Values from experiment

Measurements on Tl2O (R-3m) yield a melting point of 852 K. By experiment, one obtains for ZrAl3 (I4/mmm) a melting point of 1850 K. Measurements on C18H4F14N4 (P21/c) yield a melting point of 458 K. Measurements on ZrFe2 (Fd-3m) yield a melting point of 1950 K. Measurements on K0.36Cs0.64Cl (Fm-3m) yield a melting point of 879 K. Measurements on PbMoO4 (I41/a) yield a melting point of 1340 K. By experiment, one obtains for Ba2Ge (Pnma) a melting point of 1270 K. By experiment, one obtains for Pu (Im-3m) a melting point of 913 K. Measurements on ZnSe (P63mc) yield a melting point of 1800 K. Measurements on In2FeS4 (Fd-3m, polycrystal) yield a melting point of 1420 K. Measurements on Sr2GaTaO6 (Fm-3m) yield a melting point of 2090 K. Measurements on ClS (Fdd2) yield a melting point of 197 K. Measurements on Li3N (P6/mmm) yield a melting point of 1090 K. By experiment, one obtains for Mn5Ge3 (P63/mcm) a melting point of 1240 K. By experiment, one obtains for AgBi(PSe3)2 (R-3, polycrystal) a melting point of 833 K. Measurements on CH4N2S (Pnma) yield a melting point of 452 K. By experiment, one obtains for Pt (Fm-3m) a melting point of 2040 K. By experiment, one obtains for Mg2Ge (Fm-3m) a melting point of 1390 K. Measurements on SrIBr (Pnma) yield a melting point of 780 K. Measurements on HfAl2 (P63/mmc) yield a melting point of 1920 K. By experiment, one obtains for SiF4 (I-43m, at the triple point, by calorimetry) a melting point of 186 K. By experiment, one obtains for NaI (Fm-3m) a melting point of 933 K. By experiment, one obtains for Hf5Ga3 (P63/mcm) a melting point of 2000 K. Measurements on TiO2 (P42/mnm) yield a melting point of 2150 K.